Some typical values of the band gap are 3.22 eV for ZnMoO₄, 1.17 eV for Cu₃O₄V, 4.28 eV for MgTa₂O₆, 2.5 eV for C₁₄H₁₄N₂O₂, 2.75 eV for BiOBr, 3.6 eV for BiOF, 4.52 eV for Ba₂DySbO₆, 2.5 eV for Fe₁₀Ti₁₀O₃₅, 2.0 eV for Sr₂Cu(ClO)₂ and 3.69 eV for NaEr(MoO₄)₂.